Bandgap
- Re₃Si₅Y₂: 0 eV
- YbFeO₃: 2.1 eV
- Yb₃In₃Ge₂Au: 0 eV
- Lu0.5Yb0.5VO4: 3.66 eV
- YbB₆: 0.3 eV
- Yb₂Ni₁₂As₇: 0 eV